GeZr₃ has a bandgap of 0 eV. It is a metal.

Cu₆GeWSe₈ is known to have a bandgap of about 1.59 eV.

Ag₂GeS₃ is a semiconductor with a bandgap of 1.98 eV.

The bandgap in Cs₂ZnGe₃Te₈ amounts to 1.07 eV.

The valence and conduction bands of LiGaGe₂Se₆ are separated by around 2.64 eV.

What is the bandgap of CeFeGe₃? It has none, as it is a metal.